Some typical values of the gap are 0.42 eV for TlFeTe2, 2.19 eV for Ca2FeClO3, 0 eV for Fe3C, 0 eV for Y2FeC4, 0.32 eV for FeP4 and 3.4 eV for BaZr0.96Fe0.04O3.